Experimental results

[experimental] BaCr0.93S0.07O4 (Pnma, at 589 nm, greatest principal value): refractive index = 1.977
[experimental] ZnSiAs2 (I-42d, at 2000 nm, along c): refractive index = 3.2692
[experimental] NH5CO3 (Pccn, powder, at 589 nm, greatest principal value): refractive index = 1.554
[experimental] BaF2 (Fm-3m, at 546 nm, 293 K): refractive index = 1.4759
[experimental] Al0.342Ga0.658As (F-43m, at 825 nm, 293 K): refractive index = 3.382
[experimental] Cs2CuCl4 (Pnma, at 589 nm, least principal value): refractive index = 1.625
[experimental] Mg7Si3O12F2 (Pnma, powder, at 589 nm, greatest principal value): refractive index = 1.63
[experimental] Ca3MgSi2O8 (P21/c, at 589 nm, middle principal value): refractive index = 1.71